For LuRh5, the band gap is zero. LuB12 is a metal, with no band gap. What is the band gap of Lu? It has none, as it is a metal. Al2Lu is a metal, with no band gap.